How wide is the bandgap in ZnO? It's around 3.35 eV. CdMoTeO6 is a wide-gap material whose bandgap is about 3.59 eV. Ca3V2O8's bandgap is 3.55 eV. LiVCuO4 exhibits a bandgap of approximately 2.15 eV. The conduction band of Y3Ga5O12 lies 6.6 eV above its valence band. Ca12Al14O33 exhibits a bandgap of 7.0 eV.